Measured properties

Measurements on YbC3O5N9H2 (Fmm2, 296 K) yield a unit cell of a = 6.567 Å, b = 11.216 Å, c = 14.158 Å, 13.04 Å³ per atom.
Measurements on Cu (Fm-3m, 180 K) yield a unit cell of a = 3.582 Å, 11.49 Å³ per atom.
By experiment, one obtains for GaAs0.465P0.535 (F-43m) a unit cell of a = 5.543 Å.
By experiment, one obtains for Ag0.761Pd0.239 (Fm-3m, 147 nm) a unit cell of a = 4.044 Å.
Measurements on Cs2PbCl6 (Fm-3m) yield a unit cell of a = 10.415 Å, 31.38 Å³ per atom.
Measurements on WSF4 (Pca21) yield a unit cell of a = 16.934 Å, b = 5.514 Å, c = 9.46 Å, 18.40 Å³ per atom.
Measurements on LiMgSnPd (F-43m, powder) yield a unit cell of a = 6.412 Å.
Measurements on Cu2H2C2N3Cl2 (Imma, 293 K) yield a unit cell of a = 6.764 Å, b = 6.981 Å, c = 12.338 Å, 13.24 Å³ per atom.
By experiment, one obtains for Mn2CoAl (F-43m, polycrystal) a unit cell of a = 5.798 Å.
Measurements on AgAsN4S6O2F6 (Pcca) yield a unit cell of a = 9.203 Å, b = 10.217 Å, c = 14.836 Å, 17.44 Å³ per atom.
By experiment, one obtains for GaMo4Se8 (Imm2, 30 K) a unit cell of a = 7.157 Å, b = 7.22 Å, c = 10.165 Å, 20.20 Å³ per atom.
By experiment, one obtains for Sc5Sn3 (P63/mcm) a unit cell of a = 8.35 Å, c = 6.055 Å, 22.85 Å³ per atom.
Measurements on C4H9O3N (P212121, 100 K) yield a unit cell of a = 5.417 Å, b = 9.174 Å, c = 11.474 Å, 8.38 Å³ per atom.
By experiment, one obtains for FePS2Se (C2/m) a unit cell of c = 6.837 Å.
By experiment, one obtains for Ti0.978Zr0.096Al0.926 (P4/mmm) a unit cell of c = 4.085 Å.
Measurements on C6H4N2O4 (P21/c) yield a unit cell of b = 5.461 Å.
By experiment, one obtains for MgH22SO15 (P-1, 4 K) a unit cell of 8.99 Å³ per atom.
Measurements on MgCO3 (R-3c, powder, calcite structure, 300 K) yield a unit cell of a = 4.636 Å, c = 15.017 Å.
Measurements on DyTaO4 (P2/c, powder, 300 K) yield a unit cell of c = 5.317 Å.
By experiment, one obtains for VIr (P4/mmm) a unit cell of a = 2.748 Å, c = 3.651 Å, 13.79 Å³ per atom.
Measurements on Mo2.06S3 (P21/m) yield a unit cell of a = 6.092 Å, b = 3.208 Å, c = 8.633 Å.
Measurements on MnS (F-43m, zinc blende) yield a unit cell of a = 5.615 Å.
By experiment, one obtains for Gd3Al2Ni6 (Im-3m) a unit cell of a = 8.974 Å, 16.43 Å³ per atom.
By experiment, one obtains for Ce3TaO7 (Cmcm, powder) a unit cell of a = 11.051 Å, b = 7.567 Å, c = 7.715 Å.